Another example is PrLuSe3, with an energy gap of approximately 1.56 eV.

Consider La3LuSe6, which has an energy gap of approximately 1.26 eV.

Lutecium (Lu) is a metal (Eg = 0 eV).

Lu2O2Bi is a metal (Eg = 0 eV).